EuCdGeSe₄ is a semiconductor. Its band gap is about 2.25 eV. How wide is the band gap in Cd0.45Mg0.55Se? It's 2.82 eV. The band gap in Cd₂P₃I amounts to 1.74 eV. For Cd(InTe₂)₂, Eg = 1.15 eV. Eg(CdTiO₃) = 2.8 eV. The conduction band of CdTl₂Se₄ lies about 0.84 eV above its valence band. Li₂CdSnS₄ is characterized by a band gap of 3.26 eV. The band gap of K₂Cd₂Te₃ (1.93 eV) is narrower than that of Ba₂CdTeO₆ (3.3 eV). For Cd(SbO₃)₂, Eg = 3.48 eV.